The bandgap of Hf2Rh is 0 eV, as it is metallic.

Take the bandgap of HfSe3 to be around 1.02 eV.

The bandgap in KHfCuSe3 amounts to about 1.3 eV.

How wide is the bandgap in BaHf0.45Zr0.55S3? It's 1.88 eV.

With a bandgap of 1.7 eV, RbHfCuS3 is a semiconductor.

BaHf0.64Zr0.36S3 is known to have a bandgap of around 1.96 eV.